| composition | unit cell, measured |
|---|---|
| BaZrI6O18 (P-1, 298 K) | 16.6 Å³ per atom |
| Na2Pr4Cl9O2 (P21/m) | 24.4 Å³ per atom |